HfNi2Sn
Bandgap: 0 eV

Cu2ZnSn0.3Ge0.7S4
Bandgap: 1.98 eV

RhSn2
Bandgap: 0 eV

SrCdSnS4
Bandgap: 2.05 eV

CdSnSCl2
Bandgap: 2.87 eV

MgSrSnSe4
Bandgap: 1.8 eV

ScV6Sn6
Bandgap: 0 eV

AgGaSnSe4
Bandgap: 1.7 eV

Ba8Sn4S15
Bandgap: 2.31 eV

K2Na2Sn3S8
Bandgap: 2.38 eV